{"formula": "C36H22Br2IN10 (P-1, 100 K)", "source": "experimental", "unit cell": "b = 13.03 Å"}
{"formula": "AlPO4 (Iba2, 100 K)", "source": "experimental", "unit cell": "a = 14.797 Å, b = 27.525 Å, c = 8.325 Å, 17.66 Å³ per atom"}
{"formula": "Gd5Si2Ge2 (P21/c, monoclinic, a, setting, 300 K)", "source": "experimental", "unit cell": "a = 7.589 Å"}
{"formula": "CeO2 (Fm-3m, polycrystal)", "source": "experimental", "unit cell": "a = 5.413 Å"}
{"formula": "SrVSi2O7 (Cmcm)", "source": "experimental", "unit cell": "a = 5.33 Å, b = 14.64 Å, c = 7.06 Å, 12.52 Å³ per atom"}
{"formula": "Y0.9Gd0.1Fe2H2.9 (Fd-3m, powder, C1, cubic C15-derived hydride, 300 K)", "source": "experimental", "unit cell": "a = 7.858 Å"}
{"formula": "LaAgSb2 (P4/nmm, tetragonal layered, 240 K)", "source": "experimental", "unit cell": "a = 4.394 Å, c = 10.868 Å"}
{"formula": "Sr2CuWO6 (I4/m, powder, 300 K)", "source": "experimental", "unit cell": "a = 5.429 Å, c = 8.416 Å"}